It takes 3.26 eV to lift an electron across the band gap of Zn3GaInS6.

Consider CuGa3S5, which has a band gap of about 2.4 eV.

YGa5Co is a metal, with no band gap.

With a band gap of 1.53 eV, Zn3Ga2Te6 is a semiconductor.

Take the band gap of AgAl0.2Ga0.8O2 to be about 2.31 eV.

Zn0.9Ge0.9Ga0.2N2 is a wide-gap material. Its band gap is 3.05 eV.